IrW3 has a forbidden gap of 0 eV. It is a metal.

Wolfram is a metal, with no forbidden gap.